Cs5P5Se12 has an energy gap of about 2.17 eV.

Take the energy gap of CaCd2P2 to be 1.58 eV.

YRu4P12 is metallic, so its energy gap is 0 eV.

The valence and conduction bands of CdSnP2 are separated by 1.17 eV.

The energy gap in CeZn3P3 amounts to 0.37 eV.

For Na3InP2, $E_g$ = 1.37 eV.

For SrP2, the energy gap is 1.3 eV.

With an energy gap of 2.13 eV, TlErP2Se6 is a semiconductor.

It takes about 3.23 eV to lift an electron across the energy gap of Rb2InP2S7.

W3P is metallic, so its energy gap is 0 eV.